Values from experiment

[lab-measured] TbP3C3NClO13 (Cc, 298 K): unit cell = 17.2 Å³ per atom
[lab-measured] HfPd2Sn (Fm-3m, powder, cubic MnCu2Al-type full Heusler, 300 K): unit cell = a = 6.53 Å
[lab-measured] In0.94Pd1.06 (Pm-3m): unit cell = a = 3.23 Å
[lab-measured] SrMoO4 (I41/a, powder): unit cell = a = 5.4 Å
[lab-measured] Cs2LiIrC6N6 (Fm-3m): unit cell = a = 10.72 Å, 19.2 Å³ per atom
[lab-measured] CaMg2Bi2 (P-3m1, powder, CaAl2Si2 type, trigonal, 300 K): unit cell = a = 4.73 Å, c = 7.68 Å
[lab-measured] Na2SbAu (Cmcm): unit cell = a = 9.28 Å, b = 7.56 Å, c = 5.84 Å, 25.6 Å³ per atom
[lab-measured] Mg2Hg (Pnma): unit cell = a = 6.22 Å, b = 4.62 Å, c = 8.8 Å, 21.1 Å³ per atom
[lab-measured] PdHg (P4/mmm, powder, 296 K): unit cell = a = 3.03 Å, c = 3.7 Å
[lab-measured] TbSiIr (Pnma): unit cell = a = 6.86 Å, b = 4.21 Å, c = 7.43 Å, 17.9 Å³ per atom
[lab-measured] Ta2NiSe5 (C2/c, monoclinic low-temperature phase, 125 K): unit cell = a = 3.49 Å, b = 12.8 Å, c = 15.63 Å
[lab-measured] Hf2Pd (I4/mmm, powder): unit cell = a = 3.25 Å, c = 11.06 Å